composition, source, value [muB per transition-metal atom]
"Mn2AlB2 (Cmmm, 5 K): Net saturation moment at 5 K, averaged over Mn and Fe atoms, with 69% of the Mn replaced by Fe", measured, 0.71